Beryllia exhibits a bandgap of about 10.6 eV. Cd0.9Be0.1Te exhibits a bandgap of about 1.72 eV. ZrBe₁₃ is a metallic conductor, and has no bandgap. For Be₁₃Eu, the bandgap is zero. For beryllium aluminate, $E_g$ = 9.0 eV. Beryllium selenide (BeSe) is a wide-gap material with a bandgap of 4.2 eV.